In the laboratory, Pr2Ru2O7 (Fd-3m) shows a unit cell of a = 10.38 Å.

According to lab measurements, RbAg3Se2 (C2/m) has a unit cell of a = 16.65 Å, b = 4.41 Å, c = 8.85 Å.

In the laboratory, LiBaCoF6 (P21/c, powder) shows a unit cell of b = 10.26 Å.

According to lab measurements, SrNdCuS3 (Pnma, powder, 295 K) has a unit cell of c = 11.47 Å.

In the laboratory, KAlSiO4 (P31c, P31c kalsilite, 100 K) shows a unit cell of a = 5.15 Å, c = 8.75 Å.

According to lab measurements, Rb2Te3 (Pnma) has a unit cell of a = 16.11 Å, b = 10.59 Å, c = 4.79 Å, 40.8 Å³ per atom.

According to lab measurements, TlInAs2O7 (P-1) has a unit cell of a = 7.83 Å, b = 8.62 Å, c = 10.49 Å.

In the laboratory, V2Hg2O7 (Pnma) shows a unit cell of a = 7.16 Å, b = 3.64 Å, c = 21.52 Å, 12.7 Å³ per atom.

In the laboratory, CaCrO4 (I41/amd) shows a unit cell of a = 7.25 Å, c = 6.34 Å, 13.9 Å³ per atom.

In the laboratory, Ba0.8Sr0.2RuO3 (P63/mmc, 6-layer polytype) shows a unit cell of a = 5.69 Å, c = 14.01 Å.

In the laboratory, Ho5Pt2In4 (Pbam, polycrystal, 295 K) shows a unit cell of a = 7.97 Å, b = 18 Å.

According to lab measurements, C20H19IN5 (P-1, 298 K) has a unit cell of 10.5 Å³ per atom.

In the laboratory, TbNiSn (Pnma, polycrystal) shows a unit cell of c = 7.66 Å.

In the laboratory, InFeO3 (P63/mmc, 296 K) shows a unit cell of a = 3.33 Å, c = 12.18 Å, 11.7 Å³ per atom.

According to lab measurements, Hg3As2O8 (P21/c, 298 K) has a unit cell of 14.6 Å³ per atom.

According to lab measurements, DyIO (P4/nmm) has a unit cell of a = 3.94 Å, c = 9.18 Å.

In the laboratory, C7H7NO2 (Pc, 100 K) shows a unit cell of 9.2 Å³ per atom.

In the laboratory, H4RhC5IN2O2 (P21/c, 180 K) shows a unit cell of 15.1 Å³ per atom.

According to lab measurements, CuRhO2 (R-3m) has a unit cell of a = 3.08 Å, c = 17.16 Å, 11.7 Å³ per atom.

According to lab measurements, LiCu2BP2H2O10 (P212121, 296 K) has a unit cell of a = 5.32 Å, b = 7.94 Å, c = 17.46 Å, 10.2 Å³ per atom.

In the laboratory, P2H9C2NO6 (P-1, 296 K) shows a unit cell of 9.0 Å³ per atom.

In the laboratory, PrLiGe2 (Pnma, 200 K) shows a unit cell of b = 3.95 Å.

According to lab measurements, H9C3SNO3 (P212121, 295 K) has a unit cell of a = 5.49 Å, b = 9.06 Å, c = 11.93 Å, 8.7 Å³ per atom.

In the laboratory, GaH11C5NCl3 (P-1, 123 K) shows a unit cell of 12.1 Å³ per atom.

In the laboratory, YMn6Ge6 (P6/mmm) shows a unit cell of a = 5.23 Å, c = 8.15 Å.

According to lab measurements, K3SbN3O9F3 (Cmc21) has a unit cell of a = 11.5 Å, b = 13.88 Å, c = 7.24 Å, 15.2 Å³ per atom.

In the laboratory, BaS2 (C2/c) shows a unit cell of a = 9.3 Å, b = 4.74 Å, c = 8.99 Å.

In the laboratory, PH4NO3 (Cmce) shows a unit cell of a = 10.43 Å, b = 10.87 Å, c = 12.59 Å, 9.9 Å³ per atom.

According to lab measurements, Sm6Ni(GeS7)2 (P63, 296 K) has a unit cell of a = 9.96 Å, c = 5.74 Å.

In the laboratory, BH6CN3F4 (R3m) shows a unit cell of a = 7.45 Å, c = 9.1 Å, 9.7 Å³ per atom.

In the laboratory, Ni0.75Mn0.25 (Fm-3m) shows a unit cell of a = 3.6 Å.

According to lab measurements, Hg4BiS2Cl5 (P21, powder) has a unit cell of a = 8.02 Å, b = 10.46 Å, c = 8.75 Å.